NaSb
Band gap: 0.82 eV

NaAlSi
Band gap: 0 eV

NaYbSe2
Band gap: 1.9 eV

Na2SrGeS4
Band gap: 3.8 eV

Na4SnS4
Band gap: 3.25 eV

Na2MnGe2Se6
Band gap: 1.93 eV

Na2Zn2S3
Band gap: 3.6 eV

NaV2O5
Band gap: 0.9 eV

Na3Sb
Band gap: 1.1 eV

NaEr(MoO4)2
Band gap: 3.69 eV